compound, source, unit cell
La2SrCu2O6.03 (I4/mmm), measured, "a = 3.865 Å, c = 19.941 Å"
Ba3BPO7 (P63mc), measured, "a = 5.49 Å, c = 14.755 Å"
"YbCdSn (P-62m, powder, hexagonal, 300 K)", measured, "a = 7.594 Å, c = 4.679 Å"
"Fe1.913Al0.087O3 (R-3c, doped, corundum-type alpha-Fe2O3)", measured, "a = 5.03 Å, c = 13.759 Å"
"Zr6RuBi2 (P-62m, powder, hexagonal Zr6CoAl2-type, 300 K)", measured, "a = 7.918 Å, c = 3.685 Å"
Rb3InP2O8 (P21/c), measured, 16.52 Å³ per atom
"YGa1.91Al0.09 (P6/mmm, film)", measured, "a = 4.23 Å, c = 4.119 Å"
"NH5PrC5O10S2 (P-1, 293 K)", measured, 11.83 Å³ per atom
"AgH9C6BrN2 (P21/c, 296 K)", measured, 10.77 Å³ per atom
Co1.9MnGa1.1 (Fm-3m), measured, a = 5.778 Å
U0.7Lu0.3O2 (Fm-3m), measured, a = 5.373 Å
"NiP2H2O7 (P21/c, 290 K)", measured, 10.98 Å³ per atom